Laboratory data

- PbZrO3 (Pbam, powder, 10 K): unit cell (measured) a = 5.878 Å, b = 11.784 Å, c = 8.197 Å
- Ga2Se3 (F-43m, powder): unit cell (measured) a = 5.4 Å
- C7H5Cl2NO (Cc, 213 K): unit cell (measured) 12.56 Å³ per atom
- Ni0.74Mo0.26 (Fm-3m): unit cell (measured) a = 3.639 Å
- Pb0.01Bi0.29Sb1.7Te3 (R-3m): unit cell (measured) a = 4.286 Å, c = 30.495 Å
- AsS (P21/c, 293 K): unit cell (measured) 24.96 Å³ per atom
- U4Fe5Si3 (P63/mmc): unit cell (measured) a = 5.142 Å, c = 7.759 Å
- Cs2ReF6 (P-3m1, 100 K): unit cell (measured) a = 6.268 Å
- TbH14C6O12Cl (C2, 291 K): unit cell (measured) 10.87 Å³ per atom
- CeCuSO (P4/nmm): unit cell (measured) a = 3.923 Å, c = 8.348 Å, 16.06 Å³ per atom
- Hf6CoSb2 (P-62m, polycrystal): unit cell (measured) a = 7.668 Å, c = 3.615 Å
- CoMnSb (Fm-3m, powder, cubic Co2MnSb/MnSb superstructure with doubled cell): unit cell (measured) a = 11.73 Å
- KTe (P-62m): unit cell (measured) a = 9.664 Å, c = 6.478 Å, 43.66 Å³ per atom
- SbI5F6 (P-1): unit cell (measured) 27.74 Å³ per atom
- Tb4NiMg (F-43m): unit cell (measured) a = 13.621 Å
- SbTeI (C2/m): unit cell (measured) 34.63 Å³ per atom
- C4H9O2N (C2/c, 150 K): unit cell (measured) 8.46 Å³ per atom
- C2N2S2Se (Pnma): unit cell (measured) a = 9.89 Å, b = 13.036 Å, c = 4.423 Å
- LuNi2 (Fd-3m): unit cell (measured) a = 7.064 Å, 14.69 Å³ per atom
- CsHgC3S3N3 (P21/c): unit cell (measured) 22.39 Å³ per atom
- SrLiTa2HO7 (Ama2, powder, 295 K): unit cell (measured) a = 5.553 Å, b = 5.526 Å, c = 18.777 Å
- Pd0.93Te0.74Sn0.32 (P63/mmc): unit cell (measured) a = 4.08 Å, c = 5.587 Å
- LiH10C6IN2O2 (C2/c, 293 K): unit cell (measured) 12.09 Å³ per atom
- Zn2Mo3O8 (P63mc, powder): unit cell (measured) c = 9.922 Å
- TbPO4 (I41/amd): unit cell (measured) a = 6.931 Å, c = 6.061 Å, 12.13 Å³ per atom
- C10H4F2O2S (Pnma, 120 K): unit cell (measured) a = 19.837 Å, b = 11.59 Å, c = 3.708 Å, 11.22 Å³ per atom
- FeAs1.5Se0.5 (Pnnm, 293 K): unit cell (measured) a = 5.213 Å, b = 5.947 Å, c = 2.989 Å
- Na5Pr(WO4)4 (I41/a, 300 K): unit cell (measured) a = 11.576 Å, c = 11.48 Å
- ZrC (Fm-3m, 298 K): unit cell (measured) a = 4.7 Å, 12.98 Å³ per atom
- C6H8PO4N (P21/c, 293 K): unit cell (measured) 9.43 Å³ per atom
- Ge0.2Sn0.8Bi6Te10 (R-3m, 300 K): unit cell (measured) a = 4.38 Å, c = 102.335 Å
- P3Pb5ClO12 (P63/m): unit cell (measured) a = 10.002 Å, c = 7.341 Å, 15.14 Å³ per atom